Consider Cu0.88Ga0.815Ge0.17S2, which has an energy gap of around 2.15 eV.

LaGe2 has an energy gap of 0 eV. It is a metal.

GeRh is a metal (E_g = 0 eV).

Another example is NaBa4Ge3S10Cl, with an energy gap of about 3.49 eV.

For UPt4Ge12, the energy gap is zero.

Li2GeO3 is an insulator. Its energy gap is 6.0 eV.